The conduction band of CaSiN2 (orthorhombic) lies 4.16 eV above its valence band. Ni3N has a band gap of 0 eV. It is a metal. How wide is the band gap in Sr3BiN? It's 0.89 eV. The conduction band of NiC2(SN)2 lies 2.5 eV above its valence band. CuNi(CN)4 has a 2.7 eV band gap. The band gap of VMoO5 is 1.6 eV. MoAl2 is a metal (E_g = 0 eV). For La2Mo3O12, the band gap is 3.6 eV. The accepted value for the band gap of Bi2MoO6 is around 2.7 eV. The band gap of ScMo6S8 is 0 eV, as it is metallic.